CeRh₃C is metallic, so its band gap is 0 eV.

The conduction band of silver carbonate lies 2.5 eV above its valence band.

Na₂H₃C₃N₃O₄ is an insulator with a band gap of about 5.06 eV.

AgCNO possesses a band gap of approximately 4.0 eV.

Tetraboron carbide (Eg = 2.09 eV) is a semiconductor.

Molybdenum monocarbide is metallic, so its band gap is 0 eV.